Laboratory data

Fe (Fm-3m): Increase in the room-temperature lattice constant of fcc iron (austenite) per weight per cent of dissolved vanadium (positive means expansion); the vanadium coefficient of an empirical composition relation for multi-element alloyed austenite in steels, not for binary Fe-V by measurement -> value 0.0018 Å per wt% V